Values from experiment

composition	unit cell (experimental)
H8C4SCl6O (P21/c, 185 K)	15.54 Å³ per atom
Ce0.3Gd0.7 (R-3m, 9-layer polytype)	a = 3.618 Å
Lu4Al2O9 (P21/c, P21/c setting, 301 K)	a = 7.236 Å, b = 10.333 Å, c = 11.096 Å
LaBO3 (Pnma, 296 K)	a = 5.874 Å, b = 5.109 Å, c = 8.258 Å, 12.39 Å³ per atom
C26H22O3 (P-1, 298 K)	9.93 Å³ per atom
C4H9N5 (C2/c, 150 K)	8.69 Å³ per atom
Na3OBr (Pm-3m, powder, 295 K)	a = 4.566 Å
C7H3Cl2NO4 (P-1, 295 K)	13.21 Å³ per atom
LaP3H18C3NClO13 (Cc, 150 K)	9.81 Å³ per atom
Sn2PH5C6SO7 (P-1, 293 K)	12.98 Å³ per atom
K4Si23 (Pm-3n)	a = 10.3 Å, 20.24 Å³ per atom
Li2CaGeO4 (I-42m)	a = 5.141 Å, c = 6.595 Å, 10.89 Å³ per atom
NiH12Cl2O6 (C2/m, 100 K)	9.51 Å³ per atom
TiCuSn (P63mc, powder)	a = 4.397 Å, c = 6.017 Å
CeGe3Rh (I4mm, powder, 300 K)	a = 4.396 Å, c = 10.022 Å
C6H14O9 (C2/c, 100 K)	8.22 Å³ per atom